What is the energy gap of CeMg2Cu9? It has none, as it is a metal.

Ce3PdIn11 has an energy gap of 0 eV. It is a metal.

The energy gap of CeRu2Si2 is 0 eV, as it is metallic.

For Ce2Ge5Rh3, the energy gap is zero.

CeRh3 has an energy gap of 0 eV. It is a metal.

CeCo3B2 is a metal, with no energy gap.

CeAl3Ni2 is a metal ($E_g$ = 0 eV).

CeMg3 is a metal, with no energy gap.

Another example is CdAlInS4, with an energy gap of 3.2 eV.

CdF2 has an energy gap of 8.0 eV.